Tl₄SnSe₄
Gap: 1.5 eV

TlBiP₂Se₆
Gap: 1.23 eV